Measured properties

Researchers measured Yb2Ge2O7 (P41212) and found that its unit cell is a = 6.743 Å.

When DyI3 (R-3, powder) is measured, the unit cell is a = 7.488 Å.

Researchers measured C14H34In2O4 (P21/c, 150 K) and found that its unit cell is a = 8.31 Å, b = 15.074 Å.

Researchers measured C6H7NCl2 (C2/c, 133 K) and found that its unit cell is 11.21 Å³ per atom.

When Ca3Ga2Ge3O12 (Ia-3d, 300 K) is measured, the unit cell is a = 12.256 Å, 11.51 Å³ per atom.

When SiPt (Pnma) is measured, the unit cell is c = 5.916 Å.

Researchers measured Pr3Al4Si6 (P-3m1, powder) and found that its unit cell is a = 4.181 Å, c = 17.979 Å.

Researchers measured In0.62Sn0.372Pd3.008 (I4/mmm) and found that its unit cell is a = 4.102 Å, c = 7.466 Å.

When Na3Mn2SbO6 (C2/m, powder, 298 K) is measured, the unit cell is a = 5.49 Å, b = 9.484 Å, c = 5.711 Å.

Researchers measured PuNi5 (P6/mmm) and found that its unit cell is a = 4.875 Å, c = 3.97 Å, 13.62 Å³ per atom.

Researchers measured LaTmS3 (Pnma, 193 K) and found that its unit cell is a = 16.45 Å, b = 3.988 Å, c = 21.215 Å.

When Li2H2SeO5 (P21) is measured, the unit cell is a = 5.58 Å, b = 5.028 Å, c = 8.452 Å.

When C18H12F4MnN2O6 (P-1, 291 K) is measured, the unit cell is 10.73 Å³ per atom.

Researchers measured Cr3Cu2SbSe8 (Fd-3m) and found that its unit cell is a = 10.492 Å.

When Y0.6Sc0.4PO4 (I41/amd, 295 K) is measured, the unit cell is a = 6.794 Å, c = 5.947 Å.

Researchers measured CrFe2Se4 (C2/m) and found that its unit cell is b = 3.54 Å.